CuIn0.88Ga0.12Se2
Band gap: 1.02 eV

SnS0.3Se0.7
Band gap: 0.91 eV

Cu₃PS₃Se
Band gap: 2.06 eV

Pd₁₇Se₁₅
Band gap: 0 eV

In₂Mo₁₅Se₁₉
Band gap: 0 eV

RuSe₂
Band gap: 0.9 eV

Li₅AlSe₄
Band gap: 3.65 eV

LaSeF (P4/nmm)
Band gap: 2.2 eV

BaCuSeF
Band gap: 3.0 eV

PrMo₆Se₈
Band gap: 0 eV